| Compound | Band gap (eV) |
|---|---|
| GaV4Se8 | 0.17 |
| PbVO2(SeO3)F | 2.69 |
| BaGa2SiSe6 | 2.88 |
| Cu2EuGeSe4 | 1.74 |
| Pb0.6Ge0.4Se | 0.4 |
| Cs2Ga2Se5 | 2.08 |
| TlGaSnSe4 | 1.95 |
| GeSe2 | 2.5 |
| CuGaS1.5Se0.5 | 2.29 |
| AuSe | 0.6 |